Measured properties

| composition | unit cell, lab-measured |
|---|---|
| Sc6NiTe2 (P-62m, polycrystal, 295 K) | c = 3.764 Å |
| Ce4CdPd (F-43m, powder) | a = 14.23 Å |
| YbH9C5N2O8 (C2, 293 K) | 9.70 Å³ per atom |
| SrTe3O8 (P42/m, 295 K) | a = 6.832 Å, c = 6.761 Å, 13.15 Å³ per atom |
| RbBa4Sb3O (I4/mcm) | c = 16.427 Å |
| La2MoO6 (I-42m) | a = 4.089 Å, c = 15.99 Å, 14.85 Å³ per atom |
| NdNO4 (Pnma, 293 K) | a = 7.523 Å, b = 5.162 Å, c = 8.716 Å, 14.10 Å³ per atom |
| Cs2NaAmCl6 (Fm-3m, powder) | a = 10.855 Å |